Some typical values of the band gap are 2.3 eV for BaCu2S2, 1.8 eV for BaCeCuS3, 2.49 eV for Cu2BaGeS4, 1.6 eV for BaGe7P12, 1.17 eV for Ba0.928Ca0.072Si2, 2.7 eV for BaSF, 2.8 eV for Ba3In2O6, 0 eV for BaRh2, 0.41 eV for BaMn2Sb2 and 3.1 eV for BaSnO3.